Some typical values of the gap are 0.9 eV for Rb4CuSb2Cl12, 2.2 eV for RbSmGeSe4, 4.84 eV for RbH3(SeO3)2, 2.35 eV for Rb1.54Cu0.77Ti7.23O16, 2.94 eV for RbPb2Br4I and 3.51 eV for RbPb2Br5.